Some typical values of the band gap are 0.6 eV for Te₂Br, 2.05 eV for Cs₃Bi₂I₆Br₃, 2.54 eV for Cs₃Bi₂Br₉ and 1.95 eV for Ag₆PS₅Br.